Ba₂FeSbS₅ is characterized by a band gap of about 0.95 eV. BaZr0.84Fe0.16O3 is characterized by a band gap of 3.0 eV. Going from Cd₂NF to RbBe₂BO₃F₂, the band gap rises from 2.48 eV to 8.18 eV.